## BeO (P63mc, powder): Temperature at which wurtzite (alpha) BeO transforms on heating to tetragonal P42/mnm (beta) BeO at ambient pressure (±7 °C); the reverse transition on cooling is about 20 °C lower
Measured results
value: 2107 °C

## SiO2 (P6222, powder): Temperature of the displacive alpha-beta quartz transition under a pressure of 1.0 GPa, below which beta-quartz distorts to alpha-quartz. Pressure raises it from about 573 °C at ambient pressure, by about 233.5 °C/GPa on average between 0.5 and 2.5 GPa
Measured results
value: 810 °C

## NaS (P63/mmc, powder): Temperature at ambient pressure above which alpha-Na2S2 (P-62m, three formula units per cell) gives way on heating to beta-Na2S2 (P63/mmc, two formula units per cell); a structural transition temperature, not an enthalpy
Measured results
value: 170 °C

## CsP(HO2)2 (P21/m, powder): Temperature of the monoclinic-to-cubic superprotonic (order-disorder) transition of pure CsH2PO4, the x = 0 reference of the Cs1-xRbxH2PO4 series; it rises monotonically as Rb replaces Cs
Measured results
value: 227.6 °C

## WO3 (P4/ncc, powder): Temperature of the structural transition from orthorhombic to tetragonal WO3 on heating, with 2 mol% Nb2O5 in solid solution (Nb on 3.9% of the W sites). Nb lowers it from about 750 °C in undoped WO3, so it favours the tetragonal phase
Measured results
value: 510 °C